Laboratory data

composition, source, value [1e-2 GPa/K]
"Ta (Im-3m, powder): Temperature derivative of the isothermal bulk modulus, dB/dT, of bcc Ta (uncertainty 0.3e-2 GPa/K), from a fit to volumes measured up to 52 GPa and 3800 K. It equals B squared times the pressure derivative of the volume thermal expansion coefficient (B = 190 GPa), so the negative sign means that pressure lowers the thermal expansion", lab-measured, -1.8